BGSe (BaGa4Se7) is known to have a band gap of 2.64 eV.

Dy3GaS6 has a 2.8 eV band gap.